What is the band gap of elemental erbium? It has none, as it is a metal.

EuErCuSe3 is characterized by a band gap of about 1.79 eV.

The band gap is 2.58 eV in dierbium trisulfide (Er2S3), against 0.28 eV in ErPdSb.

ErIr4B4 has no band gap: it is a metal.

$E_g$(LaErS3) = 1.6 eV.